Band gap
- SrNi2As2: 0 eV
- Ni(HO)2: 3.5 eV
- YbNi4P2: 0 eV
- NiS: 0.15 eV
- Ce7Ni3: 0 eV
- Ni3TeO6: 2.6 eV
- Ni12P5: 0 eV
- LaNiAl: 0 eV
- Ni3Th7: 0 eV
- NiGa2S4: 1.5 eV